In2Se3 (P61, film, gamma, defect wurtzite, cathodoluminescence) | measured | band gap 1.9 eV
Ga1.4Fe0.6O3 (C2/m, film, optical transmission) | measured | band gap 2.8 eV
La3GaS5O (Pnma, diffuse reflectance) | measured | band gap 2.3 eV
LaVO4 (P21/c, powder, monoclinic monazite) | measured | band gap 3.5 eV
Sr3Ti2O7 (I4/mmm, powder, photoelectrochemical photocurrent spectrum) | measured | band gap 3.2 eV
TlTaS3 (Pnma, powder, chain structure of edge-sharing double octahedra, optical measurement) | measured | band gap 0.8 eV
W0.92Co0.08O3 (P21/c, nanostructure) | measured | band gap 2.5 eV
Ga0.4In1.6Se3 (P61, position of the exponential absorption edge (optical pseudogap), in the basal plane, 295 K) | measured | band gap 2.0 eV